Values from experiment

In the laboratory, Mg4Pd7As6 (Im-3m, powder) shows a unit cell of a = 8.26 Å.
In the laboratory, EuSi2Ag2 (I4/mmm) shows a unit cell of a = 4.17 Å, c = 11.14 Å, 19.4 Å³ per atom.
According to lab measurements, Mg(P2Rh3)2 (P-6m2) has a unit cell of a = 7.03 Å, c = 3.52 Å.
According to lab measurements, FeMo2H4NO8 (Pnma, 293 K) has a unit cell of a = 14.78 Å, b = 5.68 Å, c = 8.77 Å, 11.5 Å³ per atom.
In the laboratory, Y2Al9Co3 (Cmcm) shows a unit cell of a = 12.74 Å, b = 7.46 Å, c = 9.32 Å, 15.8 Å³ per atom.
In the laboratory, C11H9 (P-1, 293 K) shows a unit cell of 8.8 Å³ per atom.
According to lab measurements, CaNi(GeO3)2 (C2/c, powder, 1.4 K) has a unit cell of a = 10.12 Å, b = 8.94 Å, c = 5.41 Å.
In the laboratory, Sm2Pd2Pb (P4/mbm) shows a unit cell of a = 7.81 Å, c = 3.76 Å, 22.9 Å³ per atom.
According to lab measurements, Sr4Re2NiO12 (R-3m) has a unit cell of a = 5.53 Å, c = 26.7 Å, 12.4 Å³ per atom.
In the laboratory, NbH8N2OF5 (Cc, 198 K) shows a unit cell of 9.1 Å³ per atom.
According to lab measurements, BaMoO4 (I41/a, 298 K) has a unit cell of a = 5.58 Å, c = 12.83 Å, 16.7 Å³ per atom.
In the laboratory, KBaPS4 (Pnma) shows a unit cell of a = 11.59 Å, b = 6.7 Å, c = 10.12 Å, 28.1 Å³ per atom.
In the laboratory, SnPbSe2 (Pnma, 50 nm, 8.3 K) shows a unit cell of a = 11.59 Å, b = 4.31 Å, c = 4.31 Å.
In the laboratory, CdP2H12C4S4O4 (Pccn, 295 K) shows a unit cell of a = 9.28 Å, b = 17.84 Å, c = 8.49 Å, 13.0 Å³ per atom.
In the laboratory, Pr2Fe2S2O3 (I4/mmm, powder) shows a unit cell of c = 17.66 Å.
In the laboratory, La1.9Sc0.1Zr2O7 (Fd-3m, 99.8% dense) shows a unit cell of a = 10.78 Å.